Reported measurements

composition & method & unit cell \\
\hline
Cu0.824Ni0.374Sn (P63/mmc) & experiment & a = 4.206 Å, c = 5.108 Å \\
Cs3Cu2I5 (Pnma) & experiment & a = 10.174 Å, b = 11.653 Å, c = 14.362 Å, 42.57 Å³ per atom \\
InAsF6 (R-3, powder) & experiment & a = 7.58 Å, c = 7.9 Å \\
AlC12N2O6 (C2/c, 293 K) & experiment & 11.66 Å³ per atom \\
CdH8C6S2N10 (P21/c, 293 K) & experiment & 12.19 Å³ per atom \\
GeH (R-3m, 6-layer polytype, powder) & experiment & a = 3.97 Å, c = 33.22 Å \\
HgH14C4N2Cl4 (P21/c, 293 K) & experiment & 10.93 Å³ per atom \\
CBrF3 (P21/c, 2 K) & experiment & 17.63 Å³ per atom \\
BaGa2As2 (P21/c) & experiment & c = 7.643 Å \\
S (R-3) & experiment & a = 10.818 Å, c = 4.28 Å \\
NaHoS2 (R-3m, powder) & experiment & a = 3.949 Å, c = 19.86 Å \\
BaH2C2O5 (C2/m, 293 K) & experiment & 11.55 Å³ per atom \\